How wide is the band gap in SnS? It's approximately 1.08 eV. Take the band gap of Cu2SrGeS4 to be 2.8 eV. It takes about 2.0 eV to lift an electron across the band gap of HgIn2S4. Tl2S exhibits a band gap of approximately 1.2 eV. With a band gap of 3.61 eV, SrCdSiS4 is a wide-gap material. BPS4 is characterized by a band gap of 3.3 eV. LaYbS3 is characterized by a band gap of about 1.6 eV. With a band gap of approximately 3.08 eV, PbGa4S7 is a wide-gap material. The accepted value for the band gap of Li2ZnSnS4 is about 2.87 eV. CsGaS3 (E_g = 2.78 eV) is a semiconductor.